When NpAl2 (Fd-3m, polycrystal, for Np) is measured, the ordered moment is 1.5 μB.

Researchers measured NiMoO4 (C2/m, powder, for Ni, 1.5 K) and found that its ordered moment is 1.4 μB.

When Cu0.959Mg0.041GeO3 (Pmma, for Cu, 1.3 K) is measured, the ordered moment is 0.24 μB.

Researchers measured YCo3 (R-3m, for Co) and found that its ordered moment is 0.4 μB.

When Mn3SnC (Pm-3m, give or take 0.1, the larger of two different Mn moments, at 6 K, by neutron diffraction, on a powder, for Mn) is measured, the ordered moment is 2.3 μB.

When MnCuSb (F-43m, powder, for Mn, 10 K) is measured, the ordered moment is 3.4 μB.

When Nd3CoGe2 (Pnma, powder, for Nd, 2 K) is measured, the ordered moment is 3.1 μB.

When LaFeAsO (P4/nmm, in the low-temperature orthorhombic phase, at 2 K, by neutron diffraction, on a powder, for Fe) is measured, the ordered moment is 0.63 μB.